{"formula": "AuCu4Gd (F-43m, from resistivity and thermoelectric power, at low temperature)", "source": "measured", "magnetic order": "antiferromagnetic"}
{"formula": "Ba2O7U2 (Imma, with canted moments, by magnetic susceptibility, at low temperature)", "source": "measured", "magnetic order": "antiferromagnetic"}
{"formula": "NiO (R-3m, rock salt, weakly rhombohedral antiferromagnetic phase)", "source": "measured", "magnetic order": "antiferromagnetic"}
{"formula": "CaCu3Ir4O12 (Im-3, down to 0.04 K, by muon spin relaxation, on a powder)", "source": "measured", "magnetic order": "none"}